Values from experiment

- Pt (Fm-3m, polycrystal): Size misfit of Nb in fcc Pt, (1/a)(da/dc): the relative change of the lattice constant per unit atomic fraction c of Nb replacing Pt, from the linear slope over 0 to 10 at% Nb; positive means the lattice expands (1.76% is 0.0176% per at% Nb): value (experimental) 1.76 % per unit atomic fraction of Nb